For Mo6Se8, the gap is zero.

For BMo2, the gap is zero.

TmMo6S8 is a metal, with no gap.

KMo6S8 is a metal (E_g = 0 eV).

For Mo0.5Tc0.5, the gap is zero.

Ti0.625Mo0.375 is a metal, with no gap.

Consider Sr2CaMoO6, which has a gap of 2.7 eV.

Ni2Mo3O8 and InSbMoO6 have gaps of 1.7 and 2.9 eV, respectively.

What is the gap of ZrMo2? It has none, as it is a metal.